Measured properties

Rb3AuO (Pm-3m) was studied experimentally, and its unit cell equals a = 5.501 Å, 33.29 Å³ per atom.
As measured, Ni3H24C6N12O4 (C2/c, 293 K) is found to have a unit cell of 9.83 Å³ per atom.